- Al0.99Fe0.01HO2 (Pnma): static permittivity (measured) 8.443
- TiCdO3 (R-3, powder, along c): static permittivity (measured) 20
- TaO2F (Pm-3m): static permittivity (measured) 60
- KNiF3 (Pm-3m): static permittivity (measured) 5.61